BiMn₂O₅ and Ga1.8In0.2O3 have forbidden gaps of 1.2 and 4.36 eV, respectively.

Another example is sodium molybdate, with a forbidden gap of approximately 4.57 eV.

Silver(I) selenite possesses a forbidden gap of 3.72 eV.

Neodymium tin oxide is characterized by a forbidden gap of 3.5 eV.

The forbidden gap of ScV0.6P0.4O4 (3.2 eV) is narrower than that of KBa₂Ta₃O₁₀ (3.5 eV).

$E_g$(Ba₂Ca(BO₂)₆) = 6.97 eV.

CuBi₂O₄ and scandium phosphate have forbidden gaps of 1.75 and 7.2 eV, respectively.